KBiSe₂ (alloy) (Eg = 0.84 eV) is a semiconductor.

Bi₂O₂NCN is known to have a band gap of 1.8 eV.

Consider NaBiMo1.5W0.5O8, which has a band gap of approximately 3.13 eV.

The accepted value for the band gap of BiI₃ is 1.7 eV.